Band gap
- Na₄MgGe₂Se₆: 2.53 eV
- FePSe₃: 1.3 eV
- Cd0.37Zn0.63Se: 2.23 eV
- MnPSe₃: 2.27 eV
- BaGa₄Se₇: 2.64 eV
- (TaSe₄)₂I: 0.26 eV